Some typical values of the band gap are 0.93 eV for Cu0.2Ag0.8InTe2, 1.0 eV for copper zinc tin selenide, 0.4 eV for BiCuTeO and 1.65 eV for Ba3In2O5Cu2S1.5Se0.5.